| Compound | Energy gap (eV) |
|---|---|
| CdSb | 0.45 |
| Sb2Se3 | 1.2 |
| Yb(MnSb)2 | 0.4 |
| Sb0.4Bi0.6SeI | 1.34 |
| SrOs4Sb12 | 0 |
| Ca2InSbO6 | 4.5 |
| Ba2DySbO6 | 4.52 |
| GaAs0.25Sb0.75 | 0.68 |
| Cs3Sb1.86Bi0.14Cl9 | 2.88 |
| UPdSb | 0 |